Table 4. Band gap of some solids
Material	E_g (eV)
SiH0.8O0.1Cl0.1	2.53
Ca3Fe2Cl2O5	2.08
Cs2SnCl5.77Br0.23	4.63
niobium pentachloride (NbCl5)	2.7
Hg2Cl2	3.5
Rb7Sb3Cl16	3.27
CdSnSCl2	2.87
CuSe2Cl	1.45
La3Se4Cl	1.75
C16H24Cl4CuN2	2.53